{"formula": "FePS3 (C2/m, by magnetic susceptibility, on a single crystal)", "source": "lab-measured", "Néel temperature [K]": 118}
{"formula": "EuGe (Cmcm)", "source": "lab-measured", "Néel temperature [K]": 20}
{"formula": "USb (Fm-3m)", "source": "lab-measured", "Néel temperature [K]": 213}
{"formula": "LaYbO3 (Pnma)", "source": "lab-measured", "Néel temperature [K]": 2.7}
{"formula": "LiFeP2O7 (P21, by ac susceptibility, on a single crystal)", "source": "lab-measured", "Néel temperature [K]": 26.9}
{"formula": "AgCuVO4 (Pnma, roughly, of the Cu moments, by heat capacity, on a polycrystal, for Cu)", "source": "lab-measured", "Néel temperature [K]": 2.5}
{"formula": "CoO3Te (Pnma, from the magnetic susceptibility)", "source": "lab-measured", "Néel temperature [K]": 78}
{"formula": "EuGe3Pd (I4mm, by Mössbauer spectroscopy, on a powder)", "source": "lab-measured", "Néel temperature [K]": 12.2}
{"formula": "SrMnO3 (P63/mmc)", "source": "lab-measured", "Néel temperature [K]": 278}
{"formula": "DyInMg (P-62m, give or take 2, by magnetic susceptibility)", "source": "lab-measured", "Néel temperature [K]": 22}
{"formula": "GdAlO3 (Pnma)", "source": "lab-measured", "Néel temperature [K]": 3.87}
{"formula": "EuAl4 (I4/mmm, by neutron diffraction, on a single crystal)", "source": "lab-measured", "Néel temperature [K]": 15.4}
{"formula": "CeRhC2 (P43, roughly, by heat capacity, on a polycrystal)", "source": "lab-measured", "Néel temperature [K]": 1.8}
{"formula": "CeCoGe (P4/nmm, of the Ce moments, by magnetisation, resistivity and neutron diffraction, for Ce)", "source": "lab-measured", "Néel temperature [K]": 5}
{"formula": "SmPdSn (Pnma, by magnetic susceptibility)", "source": "lab-measured", "Néel temperature [K]": 11}
{"formula": "Ba3Cu2Cl2O4 (Pmma, roughly, by magnetisation measurements)", "source": "lab-measured", "Néel temperature [K]": 20}